{"formula": "Mo (Im-3m, polycrystal, load 9.81 N, 300 K)", "source": "experimental", "Vickers hardness [GPa]": 1.68}
{"formula": "TaNb2C3 (Fm-3m, 96.8% dense, load 98 N)", "source": "experimental", "Vickers hardness [GPa]": 15.8}
{"formula": "AsS (C2/c, load 0.147 N)", "source": "experimental", "Vickers hardness [GPa]": 0.686}
{"formula": "CuInS2 (I-42d)", "source": "experimental", "Vickers hardness [GPa]": 2.7}
{"formula": "CaMoO4 (I41/a, (100) face, load 0.098 N)", "source": "experimental", "Vickers hardness [GPa]": 3.53}
{"formula": "H4NClO4 (Pnma, (210) face, load 0.981 N)", "source": "experimental", "Vickers hardness [GPa]": 0.127}
{"formula": "Re7B3 (P63mc, load 49.03 N)", "source": "experimental", "Vickers hardness [GPa]": 14.5}
{"formula": "Na2CO3 (C2/m, load 0.98 N)", "source": "experimental", "Vickers hardness [GPa]": 1.3}
{"formula": "NaAlB14 (Imma)", "source": "experimental", "Vickers hardness [GPa]": 25.5}
{"formula": "Ti3SiC2 (P63/mmc, polycrystal, load 20 N)", "source": "experimental", "Vickers hardness [GPa]": 4.4}
{"formula": "CrB4 (Pnnm, polycrystal, load 1.96 N)", "source": "experimental", "Vickers hardness [GPa]": 24.8}
{"formula": "Cu0.05As1.9Te2.9 (C2/m, load 0.15 N)", "source": "experimental", "Vickers hardness [GPa]": 1.85}
{"formula": "ZrB2 (P6/mmm, load 0.29 N)", "source": "experimental", "Vickers hardness [GPa]": 22.1}
{"formula": "Ni3S4 (Fd-3m, load 0.98 N)", "source": "experimental", "Vickers hardness [GPa]": 4.19}
{"formula": "Pt0.918Fe0.082 (Fm-3m, load 9.81 N)", "source": "experimental", "Vickers hardness [GPa]": 1.19}
{"formula": "Sc2Ir6B (Fm-3m, polycrystal)", "source": "experimental", "Vickers hardness [GPa]": 9.27}
{"formula": "Ti2AlC (P63/mmc, polycrystal, load 9.8 N)", "source": "experimental", "Vickers hardness [GPa]": 3.5}
{"formula": "Nb2SnC (P63/mmc)", "source": "experimental", "Vickers hardness [GPa]": 3.8}
{"formula": "BP (F-43m)", "source": "experimental", "Vickers hardness [GPa]": 38}
{"formula": "Rh7B3 (P63mc, load 0.49 N)", "source": "experimental", "Vickers hardness [GPa]": 7.62}
{"formula": "Fe1.002Ni0.993Cu0.004Co0.002 (P4/mmm, load 0.245 N)", "source": "experimental", "Vickers hardness [GPa]": 1.96}
{"formula": "Be3Al2(SiO3)6 (P6/mcc)", "source": "experimental", "Vickers hardness [GPa]": 13.5}
{"formula": "Cd (P63/mmc, load 0.098 N)", "source": "experimental", "Vickers hardness [GPa]": 0.206}
{"formula": "Pt0.68Pd0.32 (Fm-3m, load 9.81 N)", "source": "experimental", "Vickers hardness [GPa]": 0.775}